What is the band gap of TlHgCl3? It is 2.74 eV.

Another example is Hg2GeTe4, with a band gap of around 0.4 eV.

In0.4Ga1.6HgSe4 is known to have a band gap of 1.99 eV.

Hg3Te2Br2 possesses a band gap of around 2.7 eV.

CaHg3 is metallic, so its band gap is 0 eV.

The band gap of Hg2Na is 0 eV, as it is metallic.

HgIn2Te4 has a 0.86 eV band gap.

Hg3AsSe4I possesses a band gap of 2.13 eV.

GeHfIr has no band gap: it is a metal.

HfGeTe4 is a semiconductor. Its band gap is 0.6 eV.